Band gap
- V₅Ge₃: 0 eV
- holmium vanadate (HoVO₄): 3.79 eV
- iron(III) vanadate: 2.1 eV
- Ba₃(VO₄)₂: 3.8 eV
- V₂Zn₃O₈: 2.96 eV
- V₃Re: 0 eV